rubidium chloride (RbCl)
Band-gap energy: 8.29 eV

RbZn2BO3Cl2
Band-gap energy: 6.26 eV

niobium pentachloride (NbCl5)
Band-gap energy: 2.7 eV

KBa2SnS4Cl
Band-gap energy: 2.3 eV

CsPbBr1.8Cl1.2
Band-gap energy: 2.53 eV

PbVO3Cl
Band-gap energy: 2.25 eV